DyFe4Ge2 (P42/mnm, polycrystal, 295 K) by measurement -> unit cell a = 7.3 Å, c = 3.87 Å
RbReO4 (I41/a, powder) by measurement -> unit cell a = 5.83 Å, c = 13.26 Å
Mn2V2O7 (C2/m) by measurement -> unit cell a = 6.71 Å, b = 8.73 Å, c = 4.97 Å
C9H12ClN (P-1, 173 K) by measurement -> unit cell 9.9 Å³ per atom
CePdAl3 (I4mm, powder) by measurement -> unit cell a = 4.34 Å, c = 10.59 Å
ZrMnTlF7 (P21/m, 293 K) by measurement -> unit cell 15.2 Å³ per atom
K2WO4 (C2/m) by measurement -> unit cell a = 12.39 Å, b = 6.11 Å, c = 7.56 Å
YbMnO3 (Pnma, powder, orthorhombic perovskite, Pbnm setting) by measurement -> unit cell a = 5.22 Å, b = 5.8 Å, c = 7.31 Å
NdMg (Pm-3m) by measurement -> unit cell a = 3.87 Å, 29.0 Å³ per atom
C16H14N4NiO6S4 (P-1, 100 K) by measurement -> unit cell 11.0 Å³ per atom
PrMn2Si2 (I4/mmm) by measurement -> unit cell c = 10.56 Å
P2CS2O2F2 (P2/c, 178 K) by measurement -> unit cell 18.4 Å³ per atom
ZrS2 (P-3m1, 290 K) by measurement -> unit cell c = 5.83 Å
ScRuAl (P63/mmc) by measurement -> unit cell a = 5.23 Å
Zr1.97Hf0.03Se0.98S3.02 (P-3m1) by measurement -> unit cell c = 5.96 Å
LaNbO4 (C2/c, powder, monoclinic fergusonite, I2/a setting, 300 K) by measurement -> unit cell a = 5.56 Å, b = 11.53 Å, c = 5.2 Å
BaCuB2O5 (C2) by measurement -> unit cell 13.0 Å³ per atom
H7C5NO (P21/c, 103 K) by measurement -> unit cell 8.8 Å³ per atom
Nb3Pb (Pm-3n) by measurement -> unit cell a = 5.27 Å, 18.3 Å³ per atom
C4H12Cl2PtS2 (P21/c, powder, 295 K) by measurement -> unit cell a = 8.49 Å
PbPt2O4 (P-1, powder) by measurement -> unit cell a = 6.12 Å, b = 6.65 Å, c = 5.55 Å
Na2H14C6S2Cl2O9 (C2/c, 293 K) by measurement -> unit cell 11.3 Å³ per atom
C13H5N2 (P-1, 100 K) by measurement -> unit cell 12.4 Å³ per atom
AgP2H8SN7O2 (P21/c) by measurement -> unit cell 11.0 Å³ per atom
CeAgSb2 (P4/nmm, polycrystal) by measurement -> unit cell a = 4.36 Å, c = 10.69 Å
NaSi (C2/c, powder) by measurement -> unit cell a = 12.16 Å, b = 6.55 Å, c = 11.14 Å
Tb3NiGaS7 (P63, powder) by measurement -> unit cell a = 9.57 Å
Er2Ge2O7 (Fd-3m, powder) by measurement -> unit cell a = 9.88 Å
Tb2TiAl3 (R-3m, powder, 295 K) by measurement -> unit cell c = 13.51 Å
Sr5Ti4O13 (I4/mmm, film, 50 nm) by measurement -> unit cell c = 35.87 Å
EuTmCuSe3 (Cmcm, powder) by measurement -> unit cell a = 4.06 Å, b = 13.38 Å, c = 10.45 Å
Pb(OCN)2 (Pnma, powder, 298 K) by measurement -> unit cell b = 3.98 Å